La2Co2Se2O3
Band gap: 1.4 eV

LaS
Band gap: 0 eV

La3Sb4Au3
Band gap: 0.15 eV

LaMnPO
Band gap: 1.0 eV

La2NiGe3
Band gap: 0 eV

GaLa3
Band gap: 0 eV